UPt is metallic, so its forbidden gap is 0 eV. UBi2 is a metal, with no forbidden gap. For UAl3Ni2, the forbidden gap is zero. For U3Sb4Co3, the forbidden gap is zero. URu4B4 is a metal, with no forbidden gap. U is a metallic conductor, and has no forbidden gap. FeGa5U is metallic, so its forbidden gap is 0 eV. URhGa is metallic, so its forbidden gap is 0 eV. For UCu2Sn, the forbidden gap is zero. It takes approximately 2.01 eV to lift an electron across the forbidden gap of CsCdTmTe3.